E_g(GaInO₃) = 3.3 eV.

Y₃GaS₆'s band gap is 2.88 eV.